[experimental] CaAl9Ni (P63/mmc): unit cell = a = 7.6 Å, c = 7.95 Å, 18.1 Å³ per atom
[experimental] MgAgAs (F-43m): unit cell = a = 6.24 Å, 20.2 Å³ per atom
[experimental] CsInSn2S6 (R-3m, layered SnS2-derived, trigonal, hexagonal setting, 293 K): unit cell = a = 3.69 Å
[experimental] Pr5Co19B6 (P6/mmm): unit cell = a = 5.13 Å, c = 16.56 Å, 12.6 Å³ per atom
[experimental] LuPO4 (I41/amd): unit cell = a = 6.78 Å, c = 5.95 Å
[experimental] BaSnO3 (Pm-3m, cubic perovskite): unit cell = a = 4.12 Å
[experimental] YTl(PSe3)2 (P21): unit cell = a = 6.77 Å, b = 7.54 Å, c = 10.22 Å
[experimental] Ti3Ga (P63/mmc): unit cell = a = 5.74 Å, c = 4.63 Å, 16.5 Å³ per atom